BiGdO3 is a semiconductor with a band gap of 2.25 eV. Ho4O4Se3 is a semiconductor. Its band gap is 1.34 eV.